Some typical values of the band gap are 1.51 eV for K2Hg6S7, 3.5 eV for Hg2Cl2, 2.13 eV for Hg3AsSe4I, 2.52 eV for Hg4BiS2Cl5, 1.79 eV for In1.2Ga0.8HgSe4 and 1.95 eV for mercury gallium selenide (HgGa2Se4).